The conduction band of Zn0.83Cd0.17Se lies about 2.49 eV above its valence band.

For Ga2Se3 (sphalerite), $E_g$ = 1.98 eV.